- Na3Sn2ClF6 (R-3c, 296 K): unit cell (experimental) a = 5.741 Å, c = 43.503 Å
- Ba2Cd2As3 (C2/m, 170 K): unit cell (experimental) 28.50 Å³ per atom